| Material | Band gap (eV) |
|---|---|
| MoP | 0 |
| LaPO₄ | 8.7 |
| CoP₃ | 0.43 |
| YbNi₄P₂ | 0 |
| La(FeP)₂ | 0 |
| Mg₃P₂ | 1.6 |
| LaRhP | 0 |
| MnPSe₃ | 2.27 |
| CuGe₂P₃ | 0.9 |
| Li₄P₂S₆ | 3.74 |